The band gap is 0 eV for Ca5C60, 4.16 eV for CaSiN2 (orthorhombic), 0.26 eV for Ca(ZnSb)2, 4.1 eV for calcium monotelluride (CaTe), 3.85 eV for calcium selenide and 3.94 eV for Ca3Ti2O7.